Mn4Si7 is known to have a band gap of approximately 0.6 eV. What is the band gap of LaNiSi? It has none, as it is a metal. What is the band gap of U3Si2? It has none, as it is a metal. Lu2Si2O7 (E_g = 7.15 eV) is an insulator. What is the band gap of BaYSi4N7? It is about 4.9 eV. Er2Al3Si2 is metallic, so its band gap is 0 eV.